Zn0.51Ga0.49N0.49O0.51 is a semiconductor. Its band gap is 2.65 eV.

For MnGeN2, the band gap is around 2.5 eV.

BaHfN2's band gap is 2.17 eV.

Another example is CaMg1.42Zn0.58N2, with a band gap of 2.8 eV.

Si3N4 is known to have a band gap of 5.05 eV.

NaNO2 is known to have a band gap of 3.14 eV.

The valence and conduction bands of C22H18NPCuI are separated by about 2.3 eV.

For C4H4N6O5, the band gap is about 2.45 eV.

What is the band gap of UN? It has none, as it is a metal.

LaHfO2N has a 3.35 eV band gap.